The bandgap of potassium metavanadate is 3.1 eV. V₂PbO₆ is characterized by a bandgap of around 2.6 eV. For TlV₆S₈, the bandgap is zero. Eg(Ti0.875V0.125O2) = 2.59 eV. USbTe has a bandgap of 0 eV. It is a metal. UGa₅Ni has a bandgap of 0 eV. It is a metal. UNi₂Ge₂ is a metal (Eg = 0 eV). URhSi is a metallic conductor, and has no bandgap. URu₂Al₁₀ has no bandgap: it is a metal. For UPt₄Ge₁₂, the bandgap is zero.